CoU6 has a forbidden gap of 0 eV. It is a metal.

ZrCo2Zn20 is a metal (Eg = 0 eV).

LaCo2P2 has a forbidden gap of 0 eV. It is a metal.

CoGe has a forbidden gap of 0 eV. It is a metal.